Experimental results

## LiF (Fm-3m, 298 K)
Experimental results
Grüneisen parameter: 1.6

## ZnSb (Pbca, polycrystal, 300 K)
Experimental results
Grüneisen parameter: 1.1